The conduction band of C30H38N2O2S2 lies around 2.52 eV above its valence band.

La3Ir3O11's forbidden gap is 0.06 eV.

Take the forbidden gap of silver indium oxide to be about 1.92 eV.

The conduction band of diniobium pentoxide lies 3.4 eV above its valence band.

C5H6ClN3O2 (E_g = 2.87 eV) is a semiconductor.

It takes approximately 3.2 eV to lift an electron across the forbidden gap of copper(I) chromite.

Consider yttrium orthotantalate, which has a forbidden gap of 5.1 eV.

Ca2GdSbO6 exhibits a forbidden gap of 4.7 eV.

Potassium trivanadate (KV3O8)'s forbidden gap is 1.91 eV.

The forbidden gap of silver metaniobate is about 2.8 eV.